Experiments find that Sr3Li4Sb4 (Immm) has a unit cell of a = 4.88 Å, b = 7.5 Å, c = 15.84 Å, 26.4 Å³ per atom.

Experiments find that Sr1.98Ca0.02NiWO6 (I4/m) has a unit cell of a = 5.56 Å, c = 7.92 Å.

Experiment gives Gd0.4Y0.6Ni3 (R-3m) a unit cell of a = 4.98 Å, c = 24.48 Å.

Experiments find that Sm11Ni4In9 (Cmmm, polycrystal) has a unit cell of c = 3.69 Å.

Experiment gives InCuSe2 (I-42d) a unit cell of a = 5.78 Å.

Experiment gives C3H12BN (R3m, 150 K) a unit cell of a = 9.08 Å, c = 5.89 Å.

Experiment gives TlCNO (I4/mcm) a unit cell of a = 6.23 Å, c = 7.32 Å.

Experiment gives NiH12C4O8 (P21/c, 293 K) a unit cell of 8.3 Å³ per atom.

Experiments find that Na2Ni1.5Co0.5TeO6 (P63/mcm, hexagonal honeycomb layered oxide) has a unit cell of a = 5.22 Å, c = 11.14 Å.

Experiment gives Cs2HgCl4 (Pnma, 295 K) a unit cell of a = 9.81 Å, b = 7.6 Å, c = 13.42 Å, 35.8 Å³ per atom.

Experiment gives CsDyS2 (R-3m) a unit cell of a = 4.06 Å, c = 24.01 Å.

Experiments find that La4Cu3MoO12 (Pm, 153 K) has a unit cell of 14.9 Å³ per atom.

Experiment gives YIrGe (Pnma) a unit cell of a = 6.84 Å, b = 4.27 Å, c = 7.62 Å.

Experiments find that CoCuO2 (R-3m) has a unit cell of a = 2.85 Å, c = 17.15 Å, 10.0 Å³ per atom.

Experiment gives TlCd(NO2)3 (R3, powder) a unit cell of a = 7.62 Å.

Experiments find that MnAs (P63/mmc, hexagonal NiAs-type (alpha), 298 K) has a unit cell of a = 3.72 Å, c = 5.71 Å.